Table 4. Gap of some solids
Material	Eg (eV)
BaRh2P2	0
Rh3Y	0
CeRh2Si2	0
CaRh2	0
Rh2O3 (I)	1.4
LuRu2	0